The forbidden gap of Tm(FeGe)2 is 0 eV, as it is metallic. The accepted value for the forbidden gap of In2FeS4 is 1.38 eV.